Consider BaCdGeS4, which has a band gap of 2.58 eV.

BaLa2ZnO5 has a wider band gap (4.7 eV) than Ba2BiInS5 (1.55 eV).

YBa2Cu3O6 is known to have a band gap of around 1.7 eV.